LiLu(MoO4)2 possesses a band gap of 3.58 eV.

For LuNiBC, the band gap is zero.

The accepted value for the band gap of Lu0.5Pr0.5VO4 is 3.21 eV.

The band gap of Lu0.5Nd0.5VO4 (3.65 eV) is narrower than that of Cs2NaLu0.995Ce0.005Br6 (6.46 eV).

LuPd2Sn is metallic, so its band gap is 0 eV.